Forbidden gap
- tetraindium triselenide: 0.65 eV
- CuIn2Se3.5: 1.22 eV
- zinc indium selenide: 1.82 eV
- Zn2In2S5: 2.62 eV
- TmIn3: 0 eV
- Al0.44In0.56P: 2.33 eV